What is the band gap of tungsten dichloride dioxide (WO₂Cl₂)? It is 2.8 eV.

CsSnBr₂Cl is a semiconductor. Its band gap is approximately 2.1 eV.

The conduction band of Bi₄Cl₃IO₄ lies about 2.24 eV above its valence band.

Cd₄P₂Cl₃ is a semiconductor with a band gap of 2.21 eV.

CsPb₂Cl₅'s band gap is 4.27 eV.

Niobium pentachloride (NbCl₅) is a semiconductor. Its band gap is around 2.7 eV.

Bi₂ClIO₂ has a 1.86 eV band gap.

Another example is CsSnCl0.3Br2.7, with a band gap of approximately 1.87 eV.

Consider TlHgCl₃, which has a band gap of 2.74 eV.

The conduction band of RhSeCl lies 1.4 eV above its valence band.